ErAgGe has no forbidden gap: it is a metal. With a forbidden gap of about 1.93 eV, EuErCuS3 is a semiconductor. Take the forbidden gap of CeErS3 to be around 1.3 eV. RbEr2AsS7 is a semiconductor. Its forbidden gap is approximately 2.42 eV. Er(FeGe)2 is metallic, so its forbidden gap is 0 eV. Erbium(III) sulfide exhibits a forbidden gap of approximately 2.58 eV. Dy4GaSbS9 has a 2.58 eV forbidden gap. The accepted value for the forbidden gap of DyOBr is approximately 5.41 eV. DyMn2O5 is characterized by a forbidden gap of 1.78 eV. For Dy3GaS6, E_g = 2.8 eV.